CuYO2 (Eg = 3.5 eV) is a wide-gap material. LaCu6 is a metallic conductor, and has no bandgap. Copper (Cu) has no bandgap: it is a metal. The accepted value for the bandgap of Cu2Tl2SnS4 is around 1.4 eV.